Laboratory data

As measured, C5H5O2N5 (P-1, 295 K) is found to have a unit cell of 10.46 Å³ per atom. As measured, LuH2 (Fm-3m, powder, cubic fluorite) is found to have a unit cell of a = 5.032 Å. As measured, Mn2O3 (Ia-3) is found to have a unit cell of a = 9.42 Å, 10.45 Å³ per atom. As measured, LiV5H18N2O19 (P-1, 293 K) is found to have a unit cell of 9.26 Å³ per atom.